Band gap
- In0.7Ga0.3As: 0.58 eV
- CuGa0.95In0.05S2: 2.41 eV